Reported measurements

By experiment, one obtains for ZnSe (F-43m, calorimetric) a Debye temperature of 289 K.

Measurements on Ta1.03Se2 (P-6m2, 4-layer polytype, calorimetric) yield a Debye temperature of 157.4 K.

Measurements on Mg2SiO4 (Pnma, olivine, calorimetric) yield a Debye temperature of 768 K.

By experiment, one obtains for NbTi (Im-3m, calorimetric) a Debye temperature of 236 K.

By experiment, one obtains for BAs (F-43m, calorimetric) a Debye temperature of 668 K.

By experiment, one obtains for SrCo2Al9 (P6/mmm, calorimetric) a Debye temperature of 436 K.

Measurements on Cd2Re2O7 (I4122, pyrochlore-derived low-temperature tetragonal phase III, calorimetric) yield a Debye temperature of 458 K.

Measurements on BaGe3 (I4/mmm, polycrystal, calorimetric) yield a Debye temperature of 266 K.

Measurements on UB2 (P6/mmm, polycrystal, elastic) yield a Debye temperature of 490.4 K.

Measurements on Cr1.21Te2 (P-3, trigonal, calorimetric) yield a Debye temperature of 193.6 K.

By experiment, one obtains for Ba0.89Sr0.11Pb3 (R-3m, calorimetric) a Debye temperature of 132 K.

Measurements on Pd0.4Rh0.6 (Fm-3m, calorimetric) yield a Debye temperature of 397.5 K.

Measurements on ThO2 (Fm-3m, elastic, 77 K) yield a Debye temperature of 417 K.

Measurements on SrAl0.8Ga0.2Ge (P-6m2, calorimetric) yield a Debye temperature of 293 K.

By experiment, one obtains for NbTaTiV (Im-3m, calorimetric) a Debye temperature of 266 K.

By experiment, one obtains for Zr2Ir (I4/mcm, tetragonal CuAl2 type, calorimetric) a Debye temperature of 209 K.

By experiment, one obtains for Ba3CaRu2O9 (P63/mmc, polycrystal, calorimetric) a Debye temperature of 360 K.

Measurements on ZnSb (Pbca, orthorhombic ZnSb, calorimetric) yield a Debye temperature of 248 K.

By experiment, one obtains for LaRh3B2 (P6/mmm, hexagonal kagome-layered structure, calorimetric) a Debye temperature of 518 K.

By experiment, one obtains for CuRh2Se4 (Fd-3m, ceramic, cubic spinel, calorimetric) a Debye temperature of 202 K.

By experiment, one obtains for Fe (Im-3m, calorimetric) a Debye temperature of 470.2 K.

Measurements on LuNi4P2 (P42/mnm, polycrystal, calorimetric) yield a Debye temperature of 420.5 K.

By experiment, one obtains for Na2Ti2Sb2O (I4/mmm, calorimetric) a Debye temperature of 209 K.

By experiment, one obtains for Zn (P63/mmc, elastic) a Debye temperature of 328 K.

Measurements on Pb (Fm-3m) yield a Debye temperature of 105 K.

By experiment, one obtains for LaRhSn (P-62m, hexagonal ZrNiAl-type, calorimetric) a Debye temperature of 241 K.

Measurements on ZrSbIr (F-43m, polycrystal, 97% dense, elastic) yield a Debye temperature of 297 K.

By experiment, one obtains for Ni4Sb8.2Sn3.8 (Im-3, 99% dense, elastic) a Debye temperature of 252 K.

Measurements on V0.7Nb0.3 (Im-3m, calorimetric) yield a Debye temperature of 326 K.

By experiment, one obtains for Y (P63/mmc) a Debye temperature of 248 K.

Measurements on HfZn2 (Fd-3m, calorimetric) yield a Debye temperature of 289 K.

Measurements on Rh17S15 (Pm-3m, cubic miassite type, calorimetric) yield a Debye temperature of 424 K.